Measured properties

As measured, Ce3Sn (Pm-3m, the magnetic part of C/T, at 0.4 K, from the heat capacity, on a polycrystal) is found to have a Sommerfeld coefficient of 663 mJ/(mol K²).
As measured, UIn3 (Pm-3m) is found to have a Sommerfeld coefficient of 40 mJ/(mol K²).